composition, source, value [mol% AgI]
"AgCl (Fm-3m): Solubility limit of AgI in rock-salt AgCl: upper end of the single-phase range in the measured AgCl-AgI phase diagram, beyond which wurtzite AgI separates (temperature not stated in the abstract)", experimental, 7
"AgBr (Fm-3m, 298 K): Solubility limit of AgI in rock-salt AgBr at 25 degC: the greatest share of Br that iodine replaces in the solid solution", experimental, 31